Band gap
- Li2Co(WO4)2: 2.96 eV
- BaBi4Ti4O15: 3.3 eV
- FeOCl: 1.9 eV
- UO3: 2.3 eV
- Al2SiO5: 9.4 eV
- PbHfO3: 3.4 eV
- SrGeOSe2: 3.16 eV
- NbO: 0 eV
- La2Sn2O7: 4.5 eV
- La3GaS5O: 2.3 eV